Band-gap energy
- UPdIn: 0 eV
- In4SnSe4: 1.6 eV
- Eu3In2P4: 0.5 eV
- Li2In2SiS6: 3.61 eV
- InHg: 0 eV
- niobium indium carbide: 0 eV
- tetraindium triselenide (In4Se3): 0.65 eV
- Ga0.878In0.122As0.113Sb0.887: 0.58 eV
- Tl0.8In0.8Sn0.2Se2: 1.79 eV
- Li2In2GeSe6: 2.3 eV